NaInS0.5Se1.5
Energy gap: 2.48 eV

CuAuSe4
Energy gap: 0.52 eV

CoSe2
Energy gap: 0 eV

KPAuSe3
Energy gap: 1.93 eV

Pb4SeBr6
Energy gap: 1.6 eV

Cs2HgSe2(H2O)2
Energy gap: 2.4 eV